- CrI2 (Cmc21, orthorhombic layered, 100 K): unit cell (experimental) b = 7.496 Å, c = 13.479 Å
- CuIC8H5NS2 (Cc, monoclinic Cc, layered coordination polymer, 100 K): unit cell (experimental) a = 15.174 Å, b = 4.119 Å, c = 15.785 Å
- SrCeI4 (C2/c): unit cell (experimental) c = 7.358 Å
- NaO2 (Pa-3): unit cell (experimental) a = 5.46 Å
- EuPd1.87Au0.13Si2 (I4/mmm, 295 K): unit cell (experimental) a = 4.251 Å, c = 9.874 Å
- U2CuAs2H16O20 (P4/n): unit cell (experimental) a = 7.109 Å, c = 17.416 Å, 10.73 Å³ per atom
- P2O5 (Fdd2): unit cell (experimental) a = 8.115 Å, b = 16.314 Å, c = 5.265 Å, 12.45 Å³ per atom
- Ni0.2Mn0.8Al (Pm-3m): unit cell (experimental) a = 2.966 Å